When GaAu2 (Cmc21) is measured, the unit cell is a = 3.199 Å, b = 18.023 Å, c = 6.999 Å, 16.81 Å³ per atom.